| composition | unit cell, experimental |
|---|---|
| C6H2Cl2O4 (P21/c, 100 K) | b = 5.522 Å |